The accepted value for the band gap of C₅H₆ClN₃O₂ is 2.87 eV.

CH₄N₂O exhibits a band gap of about 6.18 eV.